| Crystal | Band gap (eV) |
|---|---|
| CrB | 0 |
| LuB2Ru3 | 0 |